| Compound | Eg (eV) |
|---|---|
| Ga | 0 |
| GaAs0.6P0.4 | 1.91 |
| CuAl0.75Ga0.25O2 | 3.17 |
| PbGa2GeS6 | 2.37 |
| GaSe0.32Te0.68 | 1.77 |
| CdGa2Se4 | 2.43 |
| CsGdZnS3 | 3.7 |
| Gd | 0 |
| Ba2GdSbO6 | 4.46 |
| BaGdCuSe3 | 1.96 |